Band gap
- cobalt monogermanide: 0 eV
- Co(SiP)3: 1.46 eV